| Compound | Band gap (eV) |
|---|---|
| Ca0.999Eu0.001MgSi2O6 | 7.9 |
| ScCuCa0.05O2 | 3.93 |
| CrNbO4 | 2.39 |
| CuB2O4 | 4.0 |
| V6O13 | 0.12 |
| Y2O2S | 4.7 |
| PbHg3Ti4O12 | 2.12 |
| C8H22N2O20 | 4.01 |
| K2Ti6O13 | 3.5 |
| SrCu2O2 | 3.3 |